Ba₂GaSe₄
Bandgap: 1.63 eV

CsGaSnS₄
Bandgap: 3.02 eV

Zn0.9Ge0.9Ga0.2N2
Bandgap: 3.05 eV

Bi₂Ga₄O₉
Bandgap: 2.75 eV